Measured properties

[experimental] TbMnO3 (Pnma): unit cell = a = 5.86 Å, b = 7.4 Å, c = 5.3 Å, 11.5 Å³ per atom
[experimental] H4C5N2O2 (Pnma, 150 K): unit cell = a = 11.33 Å, b = 6.32 Å, c = 7.34 Å, 10.1 Å³ per atom